Experimental results

Q: What unit cell has been measured for NaCO2N4H3 (P21/c, 298 K)?
A: 10.17 Å³ per atom.

Q: What unit cell has been measured for MgCO3 (R-3c, powder, calcite type, hexagonal setting, 300 K)?
A: a = 4.635 Å, c = 15.034 Å.

Task: give the experimental result for Na2WO4 (Fd-3m, 298 K).
Answer: unit cell a = 9.13 Å, 13.59 Å³ per atom

Task: give the experimental result for Mn2C7S2O7 (P212121, 100 K).
Answer: unit cell a = 6.755 Å, b = 9.982 Å, c = 17.022 Å, 15.94 Å³ per atom

Q: What unit cell has been measured for Cd0.9Zn0.1Te (F-43m)?
A: a = 6.441 Å.

Task: give the experimental result for BaPS3 (P21/c, 298 K).
Answer: unit cell b = 7.587 Å

Task: give the experimental result for CH4O4N8 (Pc, 200 K).
Answer: unit cell 10.11 Å³ per atom

Q: What unit cell has been measured for TeH6C2SCl4 (P21/c, 120 K)?
A: 16.44 Å³ per atom.

Task: give the experimental result for CdBi2O4 (I41/amd, 293 K).
Answer: unit cell a = 14.496 Å, c = 9.319 Å, 17.49 Å³ per atom

Q: What unit cell has been measured for CoH4CPO4 (P21/c, 293 K)?
A: 9.31 Å³ per atom.

Task: give the experimental result for Er2Cr2C3 (C2/m, powder, 1.7 K).
Answer: unit cell a = 10.47 Å, b = 3.332 Å, c = 5.506 Å

Task: give the experimental result for In0.944Pd2.868Cu0.188 (I4/mmm).
Answer: unit cell a = 4.125 Å, c = 7.262 Å

Task: give the experimental result for CsSeCN (Pnma).
Answer: unit cell a = 8.119 Å, b = 6.339 Å, c = 8.481 Å

Task: give the experimental result for PuWC2 (Pnma).
Answer: unit cell a = 5.621 Å, b = 3.245 Å, c = 10.877 Å

Q: What unit cell has been measured for ZnGa2O4 (Fd-3m, cubic normal spinel)?
A: a = 8.334 Å.

Q: What unit cell has been measured for C10H2CuF12O4 (P-1, 100 K)?
A: 12.02 Å³ per atom.